CH4N2O
Band gap: 6.18 eV

ThNCl
Band gap: 3.79 eV